With a band gap of approximately 1.35 eV, HfS0.4Se1.6 is a semiconductor. It takes about 0.99 eV to lift an electron across the band gap of CuInS0.4Se1.6.